Ag₂MoO₄
Energy gap: 3.38 eV

AgBiI₄
Energy gap: 1.72 eV